Consider Ba0.4Sr0.6Nb2O6, which has a band gap of about 3.35 eV. NiNb3S6 is metallic, so its band gap is 0 eV. NbN0.8 is a metal ($E_g$ = 0 eV). Nb2O5 is a wide-gap material whose band gap is approximately 3.4 eV.